For NaFe(WO4)2, the bandgap is 2.3 eV. La2Mo3O12 has a bandgap of 3.6 eV. CoGa2O4 exhibits a bandgap of 3.55 eV. What is the bandgap of SrBi2Ta2O9? It is 4.0 eV.